Some typical values of the band gap are 0.33 eV for Bi2Te2.1Se0.9 and 0.2 eV for PbBi4Te7.